compound, source, value [GPa]
"Xe (P63/mmc): Pressure at which the indirect band gap of hcp xenon closes, from optical absorption (uncertainty 5 GPa). Compression narrows the gap; the load is pressure in a diamond-anvil cell, not biaxial strain", measured, 132
"Bi2Fe4O9 (Pbam, orthorhombic Pbam to Pbnm, 300 K): Pbam to Pbnm with doubling of c", measured, 7
CoS2 (Pa-3): Critical pressure at which ferromagnetic order in CoS2 is lost: the Curie temperature (about 122 K at ambient pressure) falls to zero at a first-order ferromagnet-to-paramagnet transition, measured, 4.79
"Gd (R-3m, distorted fcc to monoclinic, 300 K): distorted fcc to monoclinic post-dfcc phase (onset, nonhydrostatic)", measured, 53
"Sc (P63/mmc, polycrystal, 297 K): Pressure at which hcp Sc (Sc-I) transforms to Sc-II on compression at 297 K, without a pressure medium", measured, 23
"BaClF (P4/nmm): Linear modulus along the c axis for hydrostatic pressure (not uniaxial stress), -dP/dln(c) at ambient conditions, from the measured elastic constants; positive means that c shrinks under pressure", measured, 131
"Nb3Ga (Pm-3n, powder): Hydrostatic (not uniaxial) compression of A15 Nb3Ga: pressure per unit fractional decrease of cell volume, -V dP/dV (the bulk modulus), from high-pressure X-ray diffraction. Positive means the cell shrinks under pressure", measured, 198
"Lu (P63/mmc): Pressure (±5 GPa) at which compressed lutetium, hcp at ambient pressure, transforms from its high-pressure double-hcp structure to the distorted-fcc (hR24) structure on increasing pressure", measured, 88
"CeIn3 (Pm-3m, cubic AuCu3 type): first-order antiferromagnet to paramagnet transition at low temperature", measured, 2.46
"SrGeO3 (Pm-3m, powder, 295 K): Zero-pressure bulk modulus K0 of cubic perovskite SrGeO3, from a second-order Birch-Murnaghan fit (K0' = 4, fitted V0 = 54.41 A^3 per formula unit) to room-temperature cell volumes between 22 and 55 GPa (volume falls as pressure rises)", measured, 203
"NiPS3 (C2/m, slipped monoclinic (HP-I)): insulator-metal transition", measured, 20
"VSe2 (P-3m1, powder, 295 K): Zero-pressure bulk modulus B0 describing the fall of the 1T-VSe2 cell volume with pressure up to about 12 GPa (third-order Birch-Murnaghan fit, V0 = 59.5 A^3, B0' = 9.3)", measured, 42.3
"Cr2GaC (P63/mmc, polycrystal): Pressure per unit fractional decrease of cell volume (bulk modulus, -V dP/dV; positive means the cell shrinks), from lattice parameters measured under all-round, not uniaxial, compression up to about 50 GPa; the a and c axes compress equally", measured, 188
"Li2O (Fm-3m, powder, 295 K): Pressure at which Li2O changes from antifluorite (Fm-3m) to anticotunnite (Pnma) on compression at room temperature (±5 GPa; the phases coexist from about 45 to 55 GPa)", measured, 50
"C (Fd-3m): Elastic constant C33, along the stacking axis, of carbon as hexagonal graphite (layered sp2, P63/mmc) instead of cubic diamond, at room temperature. This is graphite's own value, not a difference", measured, 38.7
"PdTe2 (P-3m1): Pressure above which the interatomic distances change abruptly at room temperature, with no discontinuity in the volume-pressure curve", measured, 15.7
CaTe (Fm-3m): Pressure at which compressed CaTe transforms from the rock-salt (B1) to the CsCl-type (B2) structure, measured, 35
"Mn3Sn (P63/mmc, polycrystal, 100 K): Hydrostatic pressure at which the weak spontaneous (net) magnetization of the triangular antiferromagnet Mn3.05Sn0.95 has essentially vanished at 100 K, as the order turns helical; it is still present at 0.6 GPa, and at 300 K it does not change with pressure", measured, 1.2
"LaBi (Fm-3m, powder, rock salt to primitive tetragonal): onset of Fm-3m to P4/mmm transition", measured, 11
"LaVO4 (I41/amd, nanostructure): Pressure beyond which zircon-type LaVO4 nanocrystals transform to the monazite phase on compression (all-round pressure, not uniaxial stress; positive is compressive)", measured, 5.9
"CeRhIn5 (P4/mmm, tetragonal HoCoGa5-type): suppression of antiferromagnetism with abrupt Fermi-surface change (f delocalization)", measured, 2.3
"Dy (P63/mmc, 295 K): Pressure at which hcp Dy is first seen to have changed to the Sm-type (R-3m) structure, on compression at room temperature; hcp is the stable form below it", measured, 6
"MnCl2 (R-3m): Pressure at which layered MnCl2 first leaves its ambient structure on compression, the first of three structural transitions seen by in situ X-ray diffraction up to 47.2 GPa (the abstract does not name the product phase)", measured, 4
"Cs4PbCl6 (R-3c): Approximate hydrostatic pressure at which the trigonal R-3c phase transforms, by a first-order transition, to an orthorhombic Cmce phase on compression at room temperature", measured, 3.4